Take the band gap of CsSn0.28Ge0.72Br3 to be around 2.3 eV.

For Ca3Co4Sn13, the band gap is zero.

SnS1.6Se0.4's band gap is 1.9 eV.

For RbSn2Br5, the band gap is 3.08 eV.

La2SnSe5 is a semiconductor whose band gap is around 1.65 eV.

AuSn2 is a metal ($E_g$ = 0 eV).